With a band gap of approximately 0.89 eV, In2Cu0.9AgTe4 is a semiconductor. Mo3Tc is a metal, with no band gap. KTbSe4 is known to have a band gap of about 1.65 eV. Terbium (Tb) has a band gap of 0 eV. It is a metal. With a band gap of about 2.62 eV, TbV2BiO8 is a semiconductor. The band gap is 2.0 eV in terbium(IV) oxide, against 1.38 eV in Tb4O4Se3. For TbMn2O5, $E_g$ = 1.4 eV. Cu3TbS3 is known to have a band gap of around 1.62 eV. For diterbium trioxide (Tb2O3), $E_g$ = 3.8 eV.